## O3OsSr (Pnma)
Experimental results
magnetic order: none

## CeAu2Si2 (I4/mmm, by magnetic measurements, at low temperature)
Experimental results
magnetic order: antiferromagnetic

## TmZn (Pm-3m, by magnetisation and heat capacity, at low temperature)
Experimental results
magnetic order: ferromagnetic

## NdAlGe (I41md, LaPtSi-type tetragonal)
Experimental results
magnetic order: ferrimagnetic